Laboratory data

composition	resistivity (experimental) [μΩ cm]
PrRh2Si2 (I4/mmm, ThCr2Si2-type body-centred tetragonal, in the basal plane, 300 K)	85
Tb (P63/mmc, polycrystal, 295 K)	115